What is the band gap of TiSnO₃? It is about 1.82 eV.

$E_g$(Bi₂OS₂) = 0.99 eV.

MgCu₂O₃ has a band gap of 1.0 eV.

BaY₂NiO₅ and Ba₂TeO have band gaps of 2.3 and 2.93 eV, respectively.

Take the band gap of cadmium telluromolybdate (CdMoTeO₆) to be 3.59 eV.